How wide is the bandgap in CsZnHoTe3? It's about 2.12 eV.

Te2P2O9 is a wide-gap material with a bandgap of about 4.3 eV.

HfGeTe4 is a semiconductor whose bandgap is 0.6 eV.

The conduction band of PbFe2Te4 lies about 0.55 eV above its valence band.